NaMo6S8 is metallic, so its energy gap is 0 eV.

CuGaS1.5Se0.5's energy gap is around 2.29 eV.